The conduction band of LaS1.86Se0.14 lies about 2.5 eV above its valence band.

The band gap in Li2TeS3 amounts to 1.95 eV.

Consider LaErS3, which has a band gap of 1.6 eV.

Take the band gap of Tl3AsS4 to be around 1.8 eV.